RbCdCO3F has an energy gap of approximately 5.35 eV.

How wide is the energy gap in RbPb2Nb3O10? It's approximately 2.6 eV.

What is the energy gap of Rb? It has none, as it is a metal.

E_g(RbGeCl3) = 3.9 eV.